HfOs2 is a metal (E_g = 0 eV). NaOsO3 has a band gap of 0.1 eV. OsAsS is a semiconductor. Its band gap is 1.3 eV. Be5Os is a metal (E_g = 0 eV). NpOs2 is metallic, so its band gap is 0 eV. CsOs2O6 is a metal, with no band gap.